Ytterbium monotelluride (YbTe) exhibits a band gap of 1.8 eV.

For Sc6FeTe2, the band gap is zero.